The forbidden gap is 3.25 eV in Bi₁₂GeO₂₀, against 2.41 eV in Cu0.59Ga0.575Ge0.42S2.